| Crystal | $E_g$ (eV) |
|---|---|
| Ba3Sn0.87Bi2.13Se8 | 0.79 |
| CaMnBi₂ | 0 |
| AgBi₃S₅ | 0.6 |
| CuBiS₂ | 1.65 |
| lithium bismuthide | 0.7 |
| Cs3Sb1.86Bi0.14Cl9 | 2.88 |